Values from experiment

As measured, Co2.4Ni0.6Sn2S2 (R-3m, 2 K) is found to have a saturation moment per atom of 0.0043 μB.
Y2Ni7 (R-3m, 3-layer polytype, polycrystal, 5 K) was studied experimentally, and its saturation moment per atom equals 0.062 μB.
As measured, MnSi0.895Ge0.105 (P213, 5 K) is found to have a saturation moment per atom of 0.2 μB.
As measured, Tb3Co11B4 (P6/mmm) is found to have a saturation moment per atom of 0.86 μB.
As measured, VGaCoRu (Pm-3m, 5 K) is found to have a saturation moment per atom of 0.21 μB.
BaFeO3 (Pm-3m, powder, cubic perovskite) was studied experimentally, and its saturation moment per atom equals 0.7 μB.
EuAuAs (P63/mmc, along c, 2 K) was studied experimentally, and its saturation moment per atom equals 2.3 μB.
As measured, Ba0.5La0.5CoO3 (P4/mmm, 5 K) is found to have a saturation moment per atom of 0.3 μB.
As measured, TmInCo4 (F-43m, 5 K) is found to have a saturation moment per atom of 0.44 μB.
As measured, Fe5Co4Ni (Im-3m, 300 K) is found to have a saturation moment per atom of 2.1 μB.
As measured, ZrAlCo2 (Fm-3m) is found to have a saturation moment per atom of 0.2 μB.
NdCo4B (P6/mmm) was studied experimentally, and its saturation moment per atom equals 0.97 μB.
As measured, SmMnSi2 (Cmcm, powder, 4.2 K) is found to have a saturation moment per atom of 0.47 μB.
CoFeCrAl (Fm-3m) was studied experimentally, and its saturation moment per atom equals 0.53 μB.
EuS (Fm-3m, powder) was studied experimentally, and its saturation moment per atom equals 3.5 μB.
As measured, GdAl2 (Fd-3m) is found to have a saturation moment per atom of 2.3 μB.